| Crystal | Gap (eV) |
|---|---|
| ZrSe₃ | 1.1 |
| Rb₂ZrCl₄Br₂ | 3.78 |
| Pd₂ZrAl | 0 |
| OsSiZr | 0 |